PbS₃Ta has a band gap of 0 eV. It is a metal.

Eg(KBi₃S₅) = 1.26 eV.

The band gap of SrNdCuS₃ (1.94 eV) is narrower than that of Cs₂SnS₁₄ (2.44 eV).